| Crystal | Bandgap (eV) |
|---|---|
| ZnTa2O6 | 4.36 |
| Li3CuO3 | 0.88 |
| CrFeO3 | 1.67 |
| La2O2SO4 | 5.3 |
| Ba5Ta4O15 | 3.9 |
| Y4S3(Si2O7) | 3.6 |